For Cu0.75Ag0.2InTe2, the band gap is 0.93 eV.

AgGaSnSe₄ has a 1.7 eV band gap.

AgTlSe₂ exhibits a band gap of around 0.72 eV.

Ag₂In₂SiSe₆ is characterized by a band gap of about 1.68 eV.

KAg₂PS₄ is a semiconductor whose band gap is 2.92 eV.

The valence and conduction bands of Ba₃In₂Ag₂Se₂O₅ are separated by about 1.44 eV.

AgAsS₂ possesses a band gap of 2.08 eV.

AgTe's band gap is approximately 0.73 eV.

AgInO₂ is a semiconductor with a band gap of 1.92 eV.

How wide is the band gap in AgCrO₂? It's 1.68 eV.